Ga2Te3
Band gap: 1.1 eV

Cu0.68Ga0.64Ge0.35S2
Band gap: 2.3 eV

GaP
Band gap: 2.26 eV

In0.82Ga0.18As
Band gap: 0.54 eV

Li3GaP2
Band gap: 2.18 eV

InGaS3
Band gap: 2.73 eV